For Li2MnO3, the bandgap is about 2.17 eV. Gd3Ga5O12 possesses a bandgap of 5.7 eV. With a bandgap of 3.73 eV, SrGe2O3S2 is a wide-gap material. The bandgap is 1.77 eV in Ba3In2Cu2S2O5, against 1.44 eV in Ba3In2Ag2Se2O5. Sr3Al2O6 has a 6.3 eV bandgap. Ba2ZnCu2(SeO)2 is a semiconductor with a bandgap of about 2.22 eV. What is the bandgap of Cd3Se3O10? It is 4.39 eV. CoCr2O4 has a 2.5 eV bandgap. It takes about 3.94 eV to lift an electron across the bandgap of Ga(IO3)3.